Measured properties

| compound | unit cell, experimental |
|---|---|
| NpAl4 (Imma) | c = 13.71 Å |
| Rh7Pb3O15 (P63/mcm, 293 K) | a = 10.354 Å, c = 13.284 Å, 12.33 Å³ per atom |
| Cs3Mo6P10O38 (P-1) | 14.70 Å³ per atom |
| Sr3Li2 (P42/mnm, 293 K) | a = 9.803 Å, c = 8.784 Å, 42.21 Å³ per atom |
| LaNi5As3 (Pnma) | a = 11.179 Å, b = 3.913 Å, c = 24.443 Å, 14.85 Å³ per atom |
| TbSi2Ir2 (I4/mmm) | a = 4.04 Å, c = 9.94 Å, 16.22 Å³ per atom |
| C18H4F14N4 (P21/c, 100 K) | a = 6.776 Å, b = 5.063 Å |
| C34H22S4 (C2/m, 150 K) | a = 10.868 Å, b = 20.973 Å, c = 5.946 Å |